| Crystal | Band gap (eV) |
|---|---|
| TiOBr | 1.65 |
| ErCrO3 | 3.28 |
| Nb2SnO6 | 2.3 |
| BaZr0.9999Bi0.0001O3 | 4.9 |
| Zn0.07Ga0.93N0.93O0.07 | 2.89 |
| SrGe2O3S2 | 3.73 |